The accepted value for the band gap of NaEr(MoO4)2 is 3.69 eV. For LaMo6S8, the band gap is zero. The band gap is 1.54 eV in Li2CuMo2O8, against 1.0 eV in MoTe2. Ti0.625Mo0.375 has a band gap of 0 eV. It is a metal. Gd2MoO6 is known to have a band gap of 3.28 eV. Mo3Al2C has no band gap: it is a metal. The band gap of KMo6S8 is 0 eV, as it is metallic. GdMo6S8 has no band gap: it is a metal. With a band gap of approximately 0.98 eV, Mo0.91W0.09Te2 is a semiconductor.